The band gap of Pd5B2 is 0 eV, as it is metallic.

PdPAs is a narrow-gap material. Its band gap is around 0.45 eV.

The band gap of Al2NpPd5 is 0 eV, as it is metallic.

The valence and conduction bands of Pb14As6S23 are separated by 1.38 eV.

Pb4SeBr6 is known to have a band gap of 1.6 eV.

It takes 2.57 eV to lift an electron across the band gap of CsPbBr2Cl.